{"formula": "GdAlO3 (Pnma, powder)", "source": "experimental", "unit cell": "a = 5.29 Å, b = 7.44 Å, c = 5.25 Å"}
{"formula": "SrCl2O4 (Ccce, 293 K)", "source": "experimental", "unit cell": "a = 5.98 Å, b = 12.752 Å, c = 5.979 Å, 16.28 Å³ per atom"}
{"formula": "K2SnAs2S6 (P-3, 293 K)", "source": "experimental", "unit cell": "a = 6.717 Å, c = 7.204 Å, 25.59 Å³ per atom"}
{"formula": "NaMgF3 (Pnma, powder, 291 K)", "source": "experimental", "unit cell": "a = 5.503 Å"}
{"formula": "C7H7N3O6 (P-1, 293 K)", "source": "experimental", "unit cell": "9.99 Å³ per atom"}
{"formula": "AmPd5Al2 (I4/mmm)", "source": "experimental", "unit cell": "a = 4.13 Å, c = 14.792 Å"}
{"formula": "V3Te4 (C2/m)", "source": "experimental", "unit cell": "22.29 Å³ per atom"}
{"formula": "HfCr0.25Al1.75 (P63/mmc)", "source": "experimental", "unit cell": "a = 5.253 Å, c = 8.563 Å"}
{"formula": "Ti0.965Re0.035S2 (P-3m1)", "source": "experimental", "unit cell": "a = 3.4 Å"}
{"formula": "NiGa2O4 (Fd-3m)", "source": "experimental", "unit cell": "a = 8.26 Å"}
{"formula": "BiRhSe (P213)", "source": "experimental", "unit cell": "a = 6.283 Å"}
{"formula": "PrFeAsO (P4/nmm, powder, tetragonal ZrCuSiAs type, 300 K)", "source": "experimental", "unit cell": "a = 3.985 Å, c = 8.607 Å"}
{"formula": "H5C6NClF (Pbca)", "source": "experimental", "unit cell": "a = 5.303 Å, b = 14.608 Å, c = 15.757 Å, 10.90 Å³ per atom"}
{"formula": "TbGa (Cmcm)", "source": "experimental", "unit cell": "a = 4.33 Å, b = 10.9 Å, c = 4.09 Å"}
{"formula": "C6H9O2N2Cl (C2/c, 220 K)", "source": "experimental", "unit cell": "9.23 Å³ per atom"}
{"formula": "Sr2ZnO2Cu2Se2 (I4/mmm, powder)", "source": "experimental", "unit cell": "a = 4.065 Å, c = 18.375 Å"}
{"formula": "Ba2PrCu3O7 (Pmmm)", "source": "experimental", "unit cell": "a = 3.906 Å, b = 3.906 Å, c = 11.803 Å, 13.85 Å³ per atom"}
{"formula": "AmIO (P4/nmm)", "source": "experimental", "unit cell": "a = 4.011 Å, c = 9.204 Å, 24.68 Å³ per atom"}
{"formula": "Fe3P4O14 (Pnma, 293 K)", "source": "experimental", "unit cell": "a = 8.95 Å, b = 12.235 Å, c = 10.174 Å, 13.26 Å³ per atom"}
{"formula": "K9BiP4S16 (P21212, 273 K)", "source": "experimental", "unit cell": "a = 8.926 Å, b = 18.306 Å, c = 9.71 Å, 26.44 Å³ per atom"}
{"formula": "LaNiO3 (R-3c, powder, 295 K)", "source": "experimental", "unit cell": "a = 5.462 Å, c = 13.136 Å"}
{"formula": "NaH2ClO5 (C2/c)", "source": "experimental", "unit cell": "12.36 Å³ per atom"}
{"formula": "PbMnTeO6 (P312, powder)", "source": "experimental", "unit cell": "c = 5.395 Å"}
{"formula": "PdSeO3 (P21/m, 193 K)", "source": "experimental", "unit cell": "15.14 Å³ per atom"}